Experimental results

| formula | value [10^-2 GPa^-1], experimental |
|---|---|
| SnS2 (P-3m1, along c): Zero-pressure linear compressibility of SnS2 along c (across the layers), -(1/c)(dc/dP), from an equation-of-state fit to hydrostatic data below 9.5 GPa; positive means c shrinks under pressure | 3.17 |
| Cr2O3 (R-3c): Relative coefficient (1/TN)(dTN/dP) of the antiferromagnetic Néel temperature of Cr2O3 (about 307 K at ambient pressure) under hydrostatic pressure; positive means TN rises under compression | 1.6 |